Laboratory data

- RbNi2Se2 (I4/mmm, McMillan): electron–phonon coupling constant (measured) 0.49
- La3Al (P63/mmc, McMillan): electron–phonon coupling constant (measured) 0.92